Some typical values of the bandgap are 2.75 eV for Li3AlP2, 3.18 eV for Li2Mg2Ge2S6, 4.15 eV for lithium gallium nitride, 1.63 eV for lithium bismuthate, 2.15 eV for LiVCuO4, 2.47 eV for Li2BaSiSe4, 7.56 eV for lithium metaborate (LiBO2), 0 eV for LuGa5Co, 3.64 eV for Lu0.5Dy0.5VO4 and 0 eV for LuRh2.